Forbidden gap
- BiNiO3: 1.1 eV
- Bi2O3 (α): 2.85 eV